The conduction band of lithium barium fluoride lies 9.8 eV above its valence band.

Ba2LaBiO6 possesses a band gap of approximately 1.6 eV.

For BaCeCuS3, Eg = 1.8 eV.

Ba2Pt9B6 is a metallic conductor, and has no band gap.

BaRu2As2 has a band gap of 0 eV. It is a metal.

Manganese monoboride is metallic, so its band gap is 0 eV.

For LuOs3B2, the band gap is zero.

BaAlBO3F2 is characterized by a band gap of approximately 7.52 eV.

The band gap in iron pyroborate amounts to 3.6 eV.

Tungsten monoboride (WB) has no band gap: it is a metal.